With a gap of 2.96 eV, Pb0.1Cd0.9I2 is a semiconductor. The gap of Cd₁₂Ge₁₇B₈O₅₈ is 4.27 eV. For Cd0.45Mg0.55Se, Eg = 2.82 eV. K₂Cd(SeO₃)₂'s gap is 4.77 eV. BaCdGeSe₄ is a semiconductor with a gap of 1.77 eV. For cadmium(II) selenide, the gap is 1.74 eV.